CePt₅ is a metallic conductor, and has no bandgap.

For BaCeCuS₃, the bandgap is 1.8 eV.